Y4O4Se2.83's bandgap is 1.28 eV. The bandgap in Ba2ZnCu2(SeO)2 amounts to about 2.22 eV. AgFeSe2 possesses a bandgap of 0.23 eV. Take the bandgap of Tl4SiSe4 to be around 1.7 eV. Sm4Se3O4 possesses a bandgap of 1.9 eV. Another example is Sr3Sc2Ag2Se2O5, with a bandgap of 2.4 eV. Consider silicon(IV) selenide, which has a bandgap of approximately 2.4 eV. The bandgap of antimony selenobromide (SbSeBr) (1.84 eV) is narrower than that of EuCdGeSe4 (2.25 eV). Ag2In2GeSe6 has a bandgap of about 1.55 eV.